Measured properties

According to lab measurements, La2BiN (P4/nmm) has a unit cell of a = 4.806 Å, c = 9.483 Å.
According to lab measurements, H5C5NO (P41212, 295 K) has a unit cell of a = 5.589 Å, c = 13.55 Å, 8.82 Å³ per atom.
In the laboratory, Ba3Mg4Au4 (Immm) shows a unit cell of a = 4.479 Å, b = 8.431 Å, c = 15.642 Å.
In the laboratory, EuTiO3 (I4/mcm, powder, tetragonal perovskite, 100 K) shows a unit cell of a = 5.519 Å, c = 7.816 Å.
According to lab measurements, Cs2NaYbCl6 (Fm-3m, powder, cubic double perovskite, 300 K) has a unit cell of a = 10.671 Å.
In the laboratory, CaTeO3 (P-1, 250 K) shows a unit cell of 16.44 Å³ per atom.
In the laboratory, C7H4O (P21/c) shows a unit cell of 10.00 Å³ per atom.
In the laboratory, Co3P2O8 (P21/c) shows a unit cell of 12.29 Å³ per atom.
According to lab measurements, PrRh6Ge4 (P-6m2) has a unit cell of a = 7.15 Å, c = 3.85 Å.
According to lab measurements, LaTi0.25Ni0.75O3 (Pnma) has a unit cell of c = 5.47 Å.
In the laboratory, Pr2SiTeO4 (P21/c) shows a unit cell of 17.40 Å³ per atom.
According to lab measurements, C2H16B9N (P21, 293 K) has a unit cell of a = 5.618 Å, b = 9.087 Å, c = 9.844 Å.
In the laboratory, YAuSn (P63mc) shows a unit cell of a = 4.636 Å.
According to lab measurements, Ba8Hf2Se13 (C2/c, monoclinic, own structure type, 300 K) has a unit cell of a = 12.396 Å, b = 12.893 Å, c = 18.177 Å.
According to lab measurements, NiSi (Pnma, powder) has a unit cell of a = 5.186 Å, b = 3.331 Å, c = 5.625 Å.
In the laboratory, TbAlGa (P6/mmm) shows a unit cell of a = 4.434 Å, c = 3.637 Å.
According to lab measurements, CePt3B0.6Si0.4 (P4mm, tetragonal CePt3B type) has a unit cell of a = 4.043 Å, c = 5.207 Å.
According to lab measurements, Cs2NaFeCl6 (Fm-3m, powder, 295 K) has a unit cell of a = 10.34 Å.
According to lab measurements, KTcO4 (I41/a) has a unit cell of a = 5.63 Å, c = 12.867 Å, 16.99 Å³ per atom.
In the laboratory, YNi2 (Fd-3m) shows a unit cell of a = 7.181 Å, 15.43 Å³ per atom.
In the laboratory, CH4N2S (Pmc21, 123 K) shows a unit cell of b = 5.494 Å.
In the laboratory, CdAl2S4 (I-4, powder, 295 K) shows a unit cell of a = 5.54 Å, c = 10.076 Å.
In the laboratory, Ca2BN2F (Pnma) shows a unit cell of b = 3.649 Å.
In the laboratory, Fe0.48Pd0.52 (P4/mmm) shows a unit cell of c = 3.66 Å.